Another example is RbZn2BBr2O3, with a bandgap of 5.79 eV.

Rb1.56Ni0.78Ti7.22O16 is characterized by a bandgap of 2.45 eV.

The accepted value for the bandgap of CdGa2O4 is approximately 3.5 eV.

Ca0.999Eu0.001MgSi2O6 exhibits a bandgap of approximately 7.9 eV.